Bandgap
- K2ZnTe2: 3.0 eV
- KVO3: 3.1 eV
- KBiFe2O5: 1.6 eV
- K2CdSnS4: 2.2 eV
- Cs2KBiCl6: 3.35 eV
- K2Ag2Sn2S6: 2.43 eV